Experimental results

Experiment gives NaSn (I41/acd, at 298 K) a formation enthalpy of -45.9 kJ/mol.

Experiments find that YbMg2 (P63/mmc) has a formation enthalpy of -40.49 kJ/mol.

Experiments find that LaNi4.75Al0.25 (P6/mmm, 298.15 K) has a formation enthalpy of -159.5 kJ/mol.

Experiment gives KF (Fm-3m, 298 K) a formation enthalpy of -568.5 kJ/mol.

Experiment gives TiPbO3 (P4mm, 298 K) a formation enthalpy of -1191 kJ/mol.

Experiment gives CuBr2 (C2/m, at 298 K, by solution calorimetry) a formation enthalpy of -138 kJ/mol.

Experiment gives ZnCO3 (R-3c, powder, 298.15 K) a formation enthalpy of -818.7 kJ/mol.

Experiments find that KP(HO2)2 (I-42d, 298.15 K) has a formation enthalpy of -1568 kJ/mol.